Table 9. Band gap of some solids
Material	Eg (eV)
La₅Ti₂AgS₅O₇	2.2
Cs₂InAgBr₆	2.36